Sr2TaInO6 has a wider bandgap (3.84 eV) than Cu0.8Ag0.2In5S8 (1.34 eV).

With a bandgap of 2.89 eV, NaInS1.5Se0.5 is a semiconductor.

What is the bandgap of In2FeS4? It is 1.38 eV.